Bandgap
- Ba2As2S4.8Se0.2: 1.92 eV
- MnPSe₃: 2.27 eV
- PbSe0.5Te0.5: 0.3 eV
- AgGaSnSe₄: 1.7 eV
- KAg₃Se₂: 1.0 eV
- Sb0.4Bi0.6SeI: 1.34 eV